Experimental results

As measured, ZrO2 (P21/c) is found to have a band gap of 5.3 eV.
BaZrS3 (Pnma, film, 450 nm, UV-Vis) was studied experimentally, and its band gap equals 2.02 eV.